compound, source, unit cell
V (Im-3m), experimental, "a = 3.02 Å, 13.78 Å³ per atom"
"Mg3P4H48N2O30 (C2/m, 293 K)", experimental, 8.56 Å³ per atom
"Sr3Ti2O7 (I4/mmm, powder)", experimental, "a = 3.901 Å, c = 20.339 Å"
"Sm3CoGe2 (Pnma, polycrystal)", experimental, "a = 11.706 Å, b = 4.227 Å, c = 11.242 Å"
Li3Mo3P3O17 (P-1), experimental, 12.00 Å³ per atom
"YbFe4Cu3O12 (Im-3, 300 K)", experimental, "a = 7.306 Å, 9.75 Å³ per atom"
"RuPbO3 (Pnma, powder, 290 K)", experimental, "a = 5.563 Å, b = 7.865 Å, c = 5.614 Å"
"Mg3Sb2 (P-3m1, powder, trigonal, CaAl2Si2-type, 299.45 K)", experimental, "a = 4.562 Å, c = 7.229 Å"
AuSb2 (Pa-3), experimental, a = 6.658 Å
Ge2Pt (Pnnm), experimental, "a = 5.779 Å, b = 6.197 Å, c = 2.914 Å, 17.39 Å³ per atom"
"YMn6Sn4Ge2 (P6/mmm, powder, 295 K)", experimental, "a = 5.399 Å, c = 8.68 Å"
"Li3N (P6/mmm, powder)", experimental, "a = 3.658 Å, c = 3.873 Å"
"Sn4Au (Aea2, powder, orthorhombic Aba2)", experimental, "a = 6.514 Å, b = 6.529 Å, c = 11.726 Å"
HoBi2IO4 (P4/mmm), experimental, "a = 3.897 Å, c = 9.559 Å, 18.15 Å³ per atom"
"Sr2Co0.50Fe0.50Te0.89O6 (C2/m, 295 K)", experimental, b = 5.605 Å
Hf0.83GeTe4 (Cmc21), experimental, "a = 3.989 Å, b = 15.972 Å, c = 10.982 Å"
"FeGe (P6/mmm, B35 (CoSn-type) kagome, 270 K)", experimental, "a = 4.993 Å, c = 4.053 Å"
"PbZr0.7Ti0.3O3 (R3c, ceramic, rhombohedral perovskite, hexagonal setting)", experimental, "a = 5.795 Å, c = 14.309 Å"
H18PdC6N2Cl2 (C2/m), experimental, 9.79 Å³ per atom
SnBr4 (P21/c), experimental, "a = 10.59 Å, b = 7.1 Å, c = 10.66 Å"
InSbS3 (Pnma), experimental, "a = 9.3 Å, b = 3.816 Å, c = 13.348 Å"
BH5CSN2 (Pnma), experimental, "a = 9.25 Å, b = 6.781 Å, c = 7.152 Å, 11.22 Å³ per atom"
LuU4S5O4 (I4/mmm), experimental, "a = 3.801 Å, c = 34.2 Å, 17.65 Å³ per atom"
"TiNiO3 (R3c, film)", experimental, "a = 5.021 Å, c = 13.84 Å"
"CoCr2O4 (Fd-3m, powder)", experimental, a = 8.332 Å
Co6W6C (Fd-3m), experimental, a = 10.897 Å
"HoCu2Si2 (I4/mmm, powder, 293 K)", experimental, "a = 3.952 Å, c = 9.971 Å"
"C6H11Cl5OZr (P-1, 123 K)", experimental, 13.73 Å³ per atom
"Ba2ScOsO6 (Fm-3m, powder, 295 K)", experimental, a = 8.152 Å
"Tl5Hg2I4Br5 (I4/mcm, 293 K)", experimental, "a = 8.561 Å, c = 30.227 Å, 34.62 Å³ per atom"
"La3BWO9 (P63, powder, hexagonal, 300 K)", experimental, "a = 8.84 Å, c = 5.583 Å"
LiSO3F (C2/m), experimental, "a = 8.54 Å, b = 7.62 Å, c = 4.98 Å"